For Ba₂WO₅, E_g = 3.9 eV. The band gap of BaZnBi₂ is 0 eV, as it is metallic. BaSF is characterized by a band gap of about 2.7 eV. The band gap of Ba₂TeO (2.93 eV) is narrower than that of CsBa₂Nb₃O₁₀ (3.25 eV). Ba₈Sn₄S₁₅'s band gap is approximately 2.31 eV.